The accepted value for the forbidden gap of iridium(IV) selenide is about 1.0 eV. Calcium iridate (CaIrO3) has a 0.34 eV forbidden gap. B2Ir3Th has no forbidden gap: it is a metal. Another example is EuIr4In2Ge4, with a forbidden gap of around 0.26 eV. Another example is ZrIrSb, with a forbidden gap of 1.9 eV. IrTi is a metallic conductor, and has no forbidden gap.